CaPtIn₂ is metallic, so its band gap is 0 eV.

For In₂FeS₄, E_g = 1.38 eV.

Another example is Al1.04In0.96P2, with a band gap of 2.3 eV.

It takes about 1.26 eV to lift an electron across the band gap of CuInGeSe₄.